Table 3. Band gap of some solids
Material	E_g (eV)
Ce₂CoIn₈	0
CeMgZn₂	0
Cs₂In₂Cl₆	3.0
Rb₂SnBr₃Cl₃	3.14
Cd₄P₂Cl₃	2.21
CsSnBr0.99Cl2.01	2.42